Reported measurements

Researchers measured Cu2ZnSnS4 (I-4, powder, ordered kesterite, 300 K) and found that its bulk modulus is 74 GPa.
When KAlSiO4 (P31c, by x-ray diffraction under pressure, on a single crystal) is measured, the bulk modulus is 60 GPa.
Researchers measured ScF3 (Pm-3m, powder) and found that its bulk modulus is 60 GPa.
Researchers measured PbSO4 (Pnma) and found that its bulk modulus is 59 GPa.